Ag3Sb (Pmmn, extrapolated from 350–500 K, at 298 K, by a solid-state galvanic cell) | experimental | standard entropy 195.9 J/(mol K)
MoSi2.067 (I4/mmm, 298.15 K) | experimental | standard entropy 61.49 J/(mol K)
Na (Im-3m, 298.15 K) | experimental | standard entropy 51.3 J/(mol K)
InSe (R3m, 298.15 K) | experimental | standard entropy 82.2 J/(mol K)
PbSiO3 (P2/c, 298.15 K) | experimental | standard entropy 109.9 J/(mol K)
SiO2 (P3221, 298.15 K) | experimental | standard entropy 41.46 J/(mol K)
K2SO4 (Pnma, 298.15 K) | experimental | standard entropy 175.6 J/(mol K)
As2S3 (P21/c, 298.15 K) | experimental | standard entropy 163.6 J/(mol K)